Another example is ruthenium diarsenide, with a band gap of 0.8 eV. With a band gap of 0.42 eV, RuGa2 is a narrow-gap material. Ru2Zr is a metal, with no band gap. LaRu2P2 is a metal, with no band gap. What is the band gap of CeRuSi3? It has none, as it is a metal. Ruthenium tetraphosphide is a narrow-gap material whose band gap is about 0.38 eV.